The valence and conduction bands of Ba2As2S5 are separated by about 2.02 eV. The band gap in Li4CdSn2S7 amounts to about 2.59 eV. How wide is the band gap in Sr3GeOS4? It's approximately 4.1 eV. Li2SnS3 has a band gap of 2.38 eV. Na2In2GeS6 is characterized by a band gap of 3.17 eV. With a band gap of 2.58 eV, BaCdGeS4 is a semiconductor.